Values from experiment

Sb (Cmce, film, 2.1 nm) | lab-measured | unit cell a = 4.3 Å, c = 4.7 Å
NaZrSi2O7 (P-1) | lab-measured | unit cell 13.65 Å³ per atom
NaNiO2 (C2/m, powder) | lab-measured | unit cell a = 5.319 Å, b = 2.845 Å, c = 5.583 Å
DyH8C3O10 (P21/c, 296 K) | lab-measured | unit cell 10.92 Å³ per atom
Fe(CoNi)2 (Fm-3m) | lab-measured | unit cell a = 3.561 Å
Ba2V3HO9 (P21/m, 293 K) | lab-measured | unit cell 13.62 Å³ per atom
NaNbO3 (R-3) | lab-measured | unit cell a = 5.335 Å, c = 15.611 Å, 12.83 Å³ per atom
B (R-3m) | lab-measured | unit cell a = 10.947 Å, c = 23.903 Å, 7.87 Å³ per atom
K2Be2Zn2Si3O11 (Imma) | lab-measured | unit cell a = 6.763 Å, b = 9.647 Å, c = 14.93 Å, 12.18 Å³ per atom
CsGa3Se2O6F6 (P63mc, 273 K) | lab-measured | unit cell a = 7.188 Å, c = 11.868 Å, 14.75 Å³ per atom
Ir (Fm-3m, fcc) | lab-measured | unit cell a = 3.838 Å
Ni(ReO4)2 (P-3m1, 295 K) | lab-measured | unit cell c = 6.141 Å